SnZr0.58Ti0.42Se3's band gap is 0.78 eV. NiTi is a metal, with no band gap.